E_g(ZnGa2GeN4) = 3.02 eV. The forbidden gap in CuSCN amounts to about 3.5 eV. Another example is BaSiN2, with a forbidden gap of around 4.1 eV. LiMgN's forbidden gap is about 3.3 eV.